For rhodium ditelluride, the band gap is zero.

LaRhSi₃ is metallic, so its band gap is 0 eV.

What is the band gap of CeRhIn₅? It has none, as it is a metal.

BiRh has a band gap of 0 eV. It is a metal.